K₂Zn₃Se₄ exhibits a forbidden gap of 3.0 eV.

Bi₂K is a metal ($E_g$ = 0 eV).

K₁₀Zn₄Ge₄S₁₇ exhibits a forbidden gap of 3.34 eV.

K₇TaAs₄ is a semiconductor whose forbidden gap is 1.8 eV.